Ge2SeS (Pnma) was studied experimentally, and its ionisation energy equals 5.6 eV. As measured, MgO (Fm-3m, film, (001) face) is found to have an ionisation energy of 7.15 eV.